The band gap is 2.91 eV for cesium europium trichloride (CsEuCl3), 1.72 eV for KEuSiS4, 1.88 eV for KEuPSe4 and 0 eV for EuCu5.